The band gap of LiBi4Nb3O14 is 3.0 eV. The accepted value for the band gap of lithium thioindate (LiInS2) is 3.57 eV. Lithium orthotantalate (Li3TaO4) is a wide-gap material whose band gap is approximately 4.65 eV. $E_g$(lithium ruthenate (Li2RuO3)) = 0.11 eV. LiMo6Se8 is a metal ($E_g$ = 0 eV). $E_g$(lithium gallium telluride (LiGaTe2)) = 2.31 eV. The band gap in CaLa4Ti4O15 amounts to 3.79 eV. Lanthanum trichloride (LaCl3) ($E_g$ = 7.0 eV) is an insulator. BiLa is a metal ($E_g$ = 0 eV). Lanthanum(III) molybdate is known to have a band gap of 3.6 eV.